For Cs3Bi1.6Sb0.4Br9, E_g = 2.52 eV.

Potassium bismuthate has a band gap of approximately 2.04 eV.

The band gap is 1.41 eV in HgBi2S4, against 0.25 eV in SiBiTe3.